As measured, Ce3Si11Pt23 (Fm-3m) is found to have a unit cell of a = 16.837 Å, 16.13 Å³ per atom.

Gd2Pt3Si5 (Ibam, powder) was studied experimentally, and its unit cell equals a = 9.922 Å, b = 11.4 Å, c = 5.993 Å.

ZnAl2O4 (Fd-3m, powder) was studied experimentally, and its unit cell equals a = 8.07 Å.

As measured, Cs2PaF7 (C2/c, 100 K) is found to have a unit cell of 18.07 Å³ per atom.

CdC4N6 (P21/c) was studied experimentally, and its unit cell equals 16.29 Å³ per atom.

Dy2Ni7Sn3 (Cmce, 298 K) was studied experimentally, and its unit cell equals a = 8.596 Å, b = 23.642 Å, c = 7.538 Å, 15.96 Å³ per atom.

Na0.8Fe0.4Co0.4Ti0.2O2 (R-3m, powder, O3-type layered (alpha-NaFeO2 type)) was studied experimentally, and its unit cell equals a = 2.947 Å, c = 16.362 Å.

As measured, C5H10O3N2 (P212121) is found to have a unit cell of a = 5.119 Å, b = 7.762 Å, c = 16.02 Å, 7.96 Å³ per atom.

Ba2VO4 (P21/c, powder) was studied experimentally, and its unit cell equals b = 7.649 Å.

As measured, BaS (Fm-3m) is found to have a unit cell of a = 6.389 Å.

As measured, Ag3.045Pd0.955 (Fm-3m) is found to have a unit cell of a = 4.044 Å.

As measured, BaGe2As2 (P42mc) is found to have a unit cell of a = 7.786 Å, c = 8.664 Å, 26.26 Å³ per atom.

As measured, CeOs4As12 (Im-3) is found to have a unit cell of a = 8.525 Å.

As measured, As (R-3m, 4 K) is found to have a unit cell of a = 3.76 Å, c = 10.441 Å, 21.30 Å³ per atom.

As measured, C9H10N2O2 (P1, 100 K) is found to have a unit cell of 9.30 Å³ per atom.

Ba2UCuO6 (I4/mmm) was studied experimentally, and its unit cell equals a = 5.785 Å, c = 8.842 Å.

PrB2ClO4 (P-1) was studied experimentally, and its unit cell equals 13.12 Å³ per atom.

As measured, Cs3Cu2Br5 (Pnma) is found to have a unit cell of a = 9.524 Å, b = 10.979 Å, c = 13.648 Å, 35.68 Å³ per atom.

Ta0.907Sc0.093Al3 (I4/mmm) was studied experimentally, and its unit cell equals a = 3.844 Å, c = 8.572 Å.

PrPtIn (P-62m) was studied experimentally, and its unit cell equals a = 7.652 Å, c = 4.045 Å.

As measured, C14H5F5 (P-1, 160 K) is found to have a unit cell of 11.69 Å³ per atom.

As measured, CdH14C4N2Cl4O (P21/c, 295 K) is found to have a unit cell of 11.55 Å³ per atom.

SrHBr (P4/nmm, powder) was studied experimentally, and its unit cell equals a = 4.226 Å.

C10H26IN2O6Rb (P-1, 293 K) was studied experimentally, and its unit cell equals 9.80 Å³ per atom.

As measured, PrGa2 (P6/mmm) is found to have a unit cell of a = 4.292 Å, c = 4.293 Å, 22.83 Å³ per atom.

As measured, Rb2Ge4O9 (P-3c1, 295 K) is found to have a unit cell of a = 12.101 Å, c = 9.872 Å, 13.91 Å³ per atom.

GaSe (R3m, 3-layer polytype, nanostructure) was studied experimentally, and its unit cell equals a = 3.74 Å.

InCuTe2 (I-42d) was studied experimentally, and its unit cell equals a = 6.167 Å, c = 12.34 Å, 29.33 Å³ per atom.

As measured, CuFe0.9939Mn0.0061O2 (R-3m, 3-layer polytype) is found to have a unit cell of a = 3.036 Å, c = 17.167 Å.

As measured, CoBMo (Pnma) is found to have a unit cell of a = 5.767 Å, b = 3.251 Å, c = 6.649 Å, 10.39 Å³ per atom.

Fe2CuP4O14 (P21/c, 298 K) was studied experimentally, and its unit cell equals 12.65 Å³ per atom.

As measured, AgInTe2 (I-42d) is found to have a unit cell of a = 6.443 Å, c = 12.636 Å.